Sr₂MgWO₆ has a 3.6 eV gap.

The accepted value for the gap of Eu(MgBi)₂ is around 0.3 eV.

The accepted value for the gap of Mg3Sb1.2Bi0.8 is 0.24 eV.

Mg2Ge0.2Si0.8 is characterized by a gap of approximately 0.79 eV.

The accepted value for the gap of Lu0.5Er0.5VO4 is 3.68 eV.

LuAu is a metallic conductor, and has no gap.